Table 2. Gap of some solids
Material	Eg (eV)
Sb2PbO6	3.54
Sr2Mg(BO3)2	7.21
Li3CuO3	0.88
PbO (tetragonal)	1.9
KBiO3	2.04
Sr2Sb2O7	4.0